Take the bandgap of CALGO to be approximately 4.5 eV.

The bandgap of dicopper oxide (Cu₂O) (2.1 eV) is narrower than that of strontium bismuth niobium oxide (SrBi₂Nb₂O₉) (3.43 eV).

Tellurium(IV) oxide (TeO₂) has a 3.8 eV bandgap.

It takes 2.59 eV to lift an electron across the bandgap of Ti0.875V0.125O2.

For antimony tetroxide (SbO₂), Eg = 3.26 eV.

The accepted value for the bandgap of KTiAsO₅ is 3.29 eV.

Consider MgBi₂O₆, which has a bandgap of around 1.8 eV.

(Al0.17Ga0.83)2O3 is a wide-gap material whose bandgap is around 4.98 eV.

LaZrO₂N is a semiconductor. Its bandgap is 2.8 eV.